Values from experiment

compound & method & value [1e-12 cm2/dyne] \\
\hline
RbCl (Fm-3m): Initial fractional volume decrease of rock-salt RbCl per unit hydrostatic pressure, -(1/V0)(dV/dP) at 1 bar (positive means contraction) & experiment & 6.7 \\